FeGa2.466Al0.534 is known to have an energy gap of 0.35 eV.

Consider aluminium arsenide (AlAs), which has an energy gap of 2.16 eV.

Dodecacalcium hepta-aluminate exhibits an energy gap of 7.0 eV.

The accepted value for the energy gap of Al0.8Ga0.2Sb is around 1.49 eV.

The energy gap in Al0.2Ga0.8Sb amounts to 0.94 eV.

The conduction band of cadmium thioaluminate (CdAl2S4) lies 4.2 eV above its valence band.

Cuprous aluminum tetrabromide (CuAlBr4) is a wide-gap material. Its energy gap is 4.39 eV.

Al0.25Ga0.25In0.5P possesses an energy gap of about 2.25 eV.

Gadolinium orthoaluminate possesses an energy gap of about 7.08 eV.

CeAlPd has an energy gap of 0 eV. It is a metal.